SrCdSnS4
Gap: 2.05 eV

CdTl2Se4
Gap: 0.84 eV

CdSnSBr2
Gap: 2.72 eV

Cd(LuS2)2
Gap: 2.5 eV

CdP4
Gap: 1.0 eV

CuCd2InSe4
Gap: 1.05 eV